Ag2F
Band gap: 0 eV

SmSF
Band gap: 2.53 eV